BaF2 is characterized by a band gap of about 10.59 eV. With a band gap of about 2.7 eV, BaSF is a semiconductor. For Na2Ba6Si46, the band gap is zero. BaHfN2 exhibits a band gap of 2.17 eV. Another example is BaBiSe3, with a band gap of around 0.9 eV. BaBiTe3 exhibits a band gap of about 0.26 eV.